The accepted value for the bandgap of K10Zn4Ge4S17 is 3.34 eV.

Take the bandgap of CsZnDyTe3 to be 2.12 eV.

Take the bandgap of ZnSnP2 (chalcopyrite) to be approximately 1.66 eV.

The valence and conduction bands of K2Zn3Se4 are separated by approximately 3.0 eV.